Laboratory data

[experimental] V (Im-3m, polycrystal, 295 K): Vibrational entropy of bcc V with 6.25 at.% Co minus that of pure V at room temperature, per atom of alloy (negative: Co stiffens the phonons): value = -0.12 kB/atom